Experimental results

[measured] CdTe (F-43m, 14 K): Quadratic hydrostatic pressure coefficient of the direct band gap, from the bound-exciton photoluminescence line: the term beta in E(P) = E(0) + alpha*P + beta*P^2 fitted over 0-30 kbar at 14 K (negative: the gap's rise with pressure is sublinear): value = -0.029 meV/kbar^2